composition, source, unit cell
K3V3Bi2O12 (C2/c), experimental, 15.81 Å³ per atom
NiPS2Se (C2/m), experimental, c = 6.739 Å
"Ba2GdSbO6 (Fm-3m, powder, 295 K)", experimental, a = 8.475 Å
"URhAl (P-62m, 295 K)", experimental, c = 4.021 Å
GeF2 (P212121), experimental, "a = 4.682 Å, b = 5.158 Å, c = 8.312 Å, 16.73 Å³ per atom"
"CoSi (P213, powder, cubic B20, 300 K)", experimental, a = 4.442 Å
"ZnPd(CN)4 (P42/mcm, 291 K)", experimental, "a = 5.372 Å, c = 13.427 Å"
"Ni2.1Mn0.9(PO4)2 (P21/c, 295 K)", experimental, "a = 5.961 Å, b = 4.726 Å, c = 10.267 Å"